Tm₂Fe₃Si₅ is metallic, so its band gap is 0 eV.

Ag₂ZnSiS₄ (Eg = 3.28 eV) is a wide-gap material.

How wide is the band gap in Tl₂SiSe₃? It's 2.1 eV.

LaN₅Si₃'s band gap is 4.5 eV.